Experimental results

Researchers measured ZnPt3 (Pm-3m) and found that its unit cell is a = 3.893 Å, 14.75 Å³ per atom.
Researchers measured Li4Nd3Ge4 (Immm, 200 K) and found that its unit cell is a = 4.412 Å, b = 6.8 Å, c = 14.649 Å, 19.98 Å³ per atom.